Forbidden gap
- CeNbO₄: 3.25 eV
- PbFe0.5Nb0.5O3: 2.67 eV
- Sr₂GaNbO₆: 3.8 eV
- CuNbN₂: 1.3 eV